It takes approximately 1.6 eV to lift an electron across the band gap of Zr3N4 (I-43d).

Going from Cd2NF to MnSiN2, the band gap rises from 2.48 eV to 3.5 eV.

Hg(CNO)2 (E_g = 4.4 eV) is a wide-gap material.